Band gap
- BaZn(TeO3)Cl2: 4.48 eV
- Cu2.09Zn1.06Ge0.95Se4: 1.31 eV